| Material | Band gap (eV) |
|---|---|
| PbCO₃ | 4.4 |
| BiOIO₃ | 3.2 |
| LiBO₂ | 7.56 |
| Mg₃Pb₃TeP₂O₁₄ | 4.96 |